Reported measurements

formula & method & elastic constant C44 [GPa] \\
\hline
FeBiO3 (R3c, by acoustic pump-probe spectroscopy, on a single crystal) & experiment & 40 \\
PbTe (Fm-3m, at 10 K) & experiment & 14.9 \\
Ca (Fm-3m) & experiment & 16.3 \\
CsPbCl3 (Pm-3m, by ultrasound) & experiment & 5.04 \\
TeO2 (P43212, 303 K) & experiment & 26.6 \\
Fe0.94O (Fm-3m) & experiment & 45.9 \\
EuTiO3 (Pm-3m, cubic perovskite, 370 K) & experiment & 117 \\
MnO (Fm-3m) & experiment & 78.6 \\
CdS (P63mc) & experiment & 15 \\
Au (Fm-3m) & experiment & 42.3 \\
MgAg (Pm-3m, at 300 K, by ultrasonic pulse-echo, on a single crystal) & experiment & 47.5 \\
CeB6 (Pm-3m) & experiment & 81 \\